Table 1. Band gap of some solids
Material	Eg (eV)
C14H14N2O2	2.5
C10H4N4S4	2.61
Zr2.86N3.52O0.48	1.75
Zn3WN4	4.0
LaN5Si3	4.5
NaBiMo1.5W0.5O8	3.13
Pb3Na	0
Na8Eu2(Ge2S6)2	2.15
NaZrCuSe3	1.0
NaScTe2	1.2